Table 4. Bandgap of some solids
Material	E_g (eV)
Cu₂CdSiS₄	2.45
K₃Ta₂S₁₁	2.21
AgInS₂ (chalcopyrite)	1.9
CuGaS1.5Se0.5	2.29